- WS2 (P63/mmc, roughly, as the A exciton's energy, at an unstated temperature, by spectroscopic ellipsometry, on exfoliated multilayer flakes): smallest direct gap (measured) 1.97 eV
- MoWS4 (P63/mmc, reflectance, 80 K): smallest direct gap (measured) 1.92 eV
- Ge0.96Sn0.04 (Fd-3m, 70 nm, photovoltage spectroscopy, 82 K): smallest direct gap (measured) 0.67 eV
- TaNO (C2/m, powder, optical): smallest direct gap (measured) 2.59 eV
- BN (P63/mmc, film, hexagonal (h-BN), photocurrent excitation spectroscopy, 300 K): smallest direct gap (measured) 6.45 eV
- CrSiTe3 (R-3): smallest direct gap (measured) 1.2 eV
- Ge2SeS (Pnma, polarised absorption and photoreflectance): smallest direct gap (measured) 1.38 eV
- SrTiO3 (Pm-3m, film, optical transmission): smallest direct gap (measured) 3.65 eV
- Si0.046Ge0.945Sn0.009 (Fd-3m, diamond-type random alloy, photoreflectance, 300 K): smallest direct gap (measured) 0.94 eV
- Ga2O3 (R-3c, film, corundum (alpha), UV-visible transmission): smallest direct gap (measured) 5.3 eV
- FeSi2 (Cmce, film, beta-FeSi2, optical absorbance, 300 K): smallest direct gap (measured) 0.87 eV
- AlN (F-43m, film, spectroscopic ellipsometry): smallest direct gap (measured) 5.93 eV
- La3Sb4Au3 (I-43d, polycrystal, optical reflectivity): smallest direct gap (measured) 0.7 eV
- Ge0.46Sn0.54S (Pnma, nanostructure, diffuse reflectance): smallest direct gap (measured) 1.33 eV
- BiSI (Pnma, nanostructure, optical absorption): smallest direct gap (measured) 1.6 eV
- SnS0.997Br0.003 (Pnma, absorption edge in a solar cell's external quantum efficiency): smallest direct gap (measured) 1.3 eV